Some typical values of the forbidden gap are 0.3 eV for Pr0.5Sr0.5MnO3, 2.27 eV for Ta0.5Hf0.5N0.5O1.5, 2.66 eV for DyV₂BiO₈, 1.9 eV for PbO (tetragonal), 3.59 eV for CdMoTeO₆ and 5.6 eV for Y₂O₃.